ZnSc2Se4 is a semiconductor whose band gap is about 1.35 eV.

With a band gap of about 0.27 eV, Sr(ZnSb)2 is a narrow-gap material.